[experimental] MgO (Fm-3m, from lifetimes with a trapping model): positron lifetime = 130 ps